For Al₂SiO₅, the energy gap is 9.4 eV.

Nd₂Hf₂O₇ has an energy gap of 5.0 eV.

Gd₂Ti₂O₇ is a wide-gap material whose energy gap is 3.5 eV.

PbSbO₂Br (Eg = 2.67 eV) is a semiconductor.